Ge₂Y
Energy gap: 0 eV

EuNiGe₃
Energy gap: 0 eV

YbCuGe
Energy gap: 0 eV

Cs₂ZnGe₃Te₈
Energy gap: 1.07 eV